Laboratory data

In the laboratory, C8H11F2IN (P-1, 293 K) shows a unit cell of 10.30 Å³ per atom.

In the laboratory, CeRhSi (P213) shows a unit cell of a = 6.231 Å.

In the laboratory, C10H7Br2NO3S (P-1, 293 K) shows a unit cell of 13.14 Å³ per atom.

In the laboratory, CuH8C4O5 (C2/c) shows a unit cell of 9.67 Å³ per atom.

According to lab measurements, PrH22C4O10Cl3 (P-1, 293 K) has a unit cell of 9.70 Å³ per atom.

In the laboratory, K3NaMo2O8 (C2/c, 290 K) shows a unit cell of 17.14 Å³ per atom.

According to lab measurements, W3N4 (Pm-3m) has a unit cell of a = 4.122 Å, 10.01 Å³ per atom.

According to lab measurements, Mn2.97Fe0.30Ge (P63/mmc) has a unit cell of a = 5.313 Å, c = 4.302 Å.